Values from experiment

Measurements on FePd (P4/mmm, 300 K) yield an elastic constant C13 of 143 GPa.

Measurements on YNi2B2C (I4/mmm, 300 K) yield an elastic constant C13 of 125 GPa.

Measurements on Mn3.019Sn0.981 (P63/mmc, 300 K) yield an elastic constant C13 of 18.1 GPa.

By experiment, one obtains for CdSe (P63mc, at room temperature, on a single crystal) an elastic constant C13 of 39.3 GPa.

By experiment, one obtains for NdGaO3 (Pnma, 77 K) an elastic constant C13 of 155.2 GPa.

Measurements on Dy (P63/mmc, 295 K) yield an elastic constant C13 of 21.8 GPa.

Measurements on Co (P63/mmc) yield an elastic constant C13 of 102 GPa.

By experiment, one obtains for BaSO4 (Pnma) an elastic constant C13 of 33.62 GPa.

Measurements on Zr (P63/mmc) yield an elastic constant C13 of 65.3 GPa.

Measurements on Ti (P63/mmc, hcp alpha) yield an elastic constant C13 of 69 GPa.

By experiment, one obtains for Ba2YCu3O7 (Pmmm) an elastic constant C13 of 71 GPa.

By experiment, one obtains for HgCl (I4/mmm) an elastic constant C13 of 15.6 GPa.

By experiment, one obtains for FeF2 (P42/mnm, 1.5 K) an elastic constant C13 of 93.04 GPa.

By experiment, one obtains for CrB2 (P6/mmm, 300 K) an elastic constant C13 of 119.7 GPa.

By experiment, one obtains for Bi (R-3m, 295 K) an elastic constant C13 of 24.4 GPa.

By experiment, one obtains for Al0.995Fe0.005HO2 (Pnma) an elastic constant C13 of 67.7 GPa.